For CuBiSeCl2, $E_g$ = 1.33 eV.

With a band gap of 1.16 eV, CuInS1.2Se0.8 is a semiconductor.

Sr3Sc2Cu2S2O5 is characterized by a band gap of 3.14 eV.

Cu3LiSn2O6 has a band gap of 2.2 eV.

Sr2ZnCu2(SO)2 has a wider band gap (2.7 eV) than Rb2Gd4Cu4S9 (1.94 eV).

For Ni3CuN, the band gap is zero.

Rb2CuCl2Br2 has a band gap of 1.88 eV.

With a band gap of 3.5 eV, CuAlS2 is a wide-gap material.

CuCr2S4 is a metal, with no band gap.